Band gap
- HfB₂: 0 eV
- BaB₂O₄: 6.2 eV
- LuNiBC: 0 eV
- Ga0.995B0.005Se: 1.96 eV